Experimental results

## C (Fd-3m): Phonon deformation potential p of diamond's zone-centre optical mode (omega0 = 1333 cm-1): change in the squared frequency per unit normal strain along the cube axis parallel to the vibration, with the other strains held fixed, in units of omega0^2. Tensile strain is positive, so the negative value means that tension softens the mode
Measured results
value: -2.81 omega0^2 per unit strain